Laboratory data

When GaN (P63mc) is measured, the piezoelectric coefficient d33 is 3.1 pC/N.